The conduction band of Na3InP2 lies about 1.37 eV above its valence band. Na2Zn2S3 possesses an energy gap of around 3.6 eV. For NaLiZnS2, E_g = 3.41 eV. NaSnAsS4 is known to have an energy gap of 2.17 eV. NaF's energy gap is 11.5 eV. For Na2In2GeS6, the energy gap is 3.17 eV.